Laboratory data

NiO (Fm-3m, film, 40 nm, at 1000 nm, cubic rock salt) | experimental | refractive index 2.42
BaAl2Si2O8 (C2/c, at 589 nm, least principal value) | experimental | refractive index 1.584
Ca2MgP2(H2O5)2 (P-1, at 589 nm, least principal value) | experimental | refractive index 1.632
K0.94Na0.06FeS2O8 (C2/m, at 589 nm, middle principal value) | experimental | refractive index 1.684